[experimental] TaSe2 (P63/mmc, 3-layer polytype, powder): Lowest Mo fraction x tried in Ta1-xMoxSe2 (steps of 0.1) at which the stacking is 3R instead of the 2H of pure TaSe2; it stays 3R up to x = 0.7 and is 2H again from x = 0.8: value = 0.1 Mo fraction of the metal sites